CsHgNCl₂O₃'s bandgap is approximately 3.1 eV.

It takes 0.14 eV to lift an electron across the bandgap of Cd0.245Hg0.755Te.